It takes approximately 4.23 eV to lift an electron across the band gap of PbBr2. Going from Tl4PbSe3 to Li2PbGeS4, the band gap rises from 0.34 eV to 2.41 eV. La2PbSe4 ($E_g$ = 1.26 eV) is a semiconductor. Another example is Ca2Pb, with a band gap of around 0.46 eV. With a band gap of approximately 4.96 eV, Mg3Pb3TeP2O14 is a wide-gap material. What is the band gap of Pb2.8SBr1.8I1.9? It is around 2.29 eV. For Pb3Zr5, the band gap is zero. How wide is the band gap in Pb2Ge(SeO3)4? It's 4.1 eV. How wide is the band gap in Pb14As6S23? It's 1.38 eV.